The band gap in AgYSiS4 amounts to around 3.18 eV. Eu3Ag2Ge2Se8 is a semiconductor whose band gap is 2.0 eV. The conduction band of AgPbSbS3 lies 1.5 eV above its valence band. What is the band gap of Ag2SrGeS4? It is around 1.73 eV. What is the band gap of AgMo6Se8? It has none, as it is a metal. What is the band gap of AgIn5S8? It is approximately 1.8 eV. AgAlTe2 is a semiconductor. Its band gap is 2.27 eV. With a band gap of about 1.6 eV, Ag5SbS4 is a semiconductor. LaAg has a band gap of 0 eV. It is a metal. Ag3AuSe2 exhibits a band gap of 0.9 eV.